The band gap is 2.06 eV for Na8Sn2(Ge2S6)2 and 2.06 eV for NaGe3P3.